For La₅Ti₂AgS₅O₇, the band gap is 2.2 eV. E_g(Rb₂AgPS₄) = 2.6 eV. LaAg is a metal (E_g = 0 eV). Ag₆Ge₁₀P₁₂ is characterized by a band gap of 0.76 eV. BiAgOS's band gap is about 1.5 eV. Ag₆PS₅Cl is characterized by a band gap of 2.01 eV.